Mn3Ge is a metal, with no gap.

MnSe (Eg = 2.5 eV) is a semiconductor.

What is the gap of MnO2 (β)? It is about 0.26 eV.

The valence and conduction bands of GdMnO3 are separated by about 1.2 eV.

Mn2V2O7 possesses a gap of approximately 1.75 eV.

With a gap of about 1.19 eV, Li3CaMnN3 is a semiconductor.

The gap of Co2MnSi is 0 eV, as it is metallic.

NiMn has no gap: it is a metal.

For Mn3Pt, the gap is zero.

La2Mn2Se2O3 is characterized by a gap of about 1.38 eV.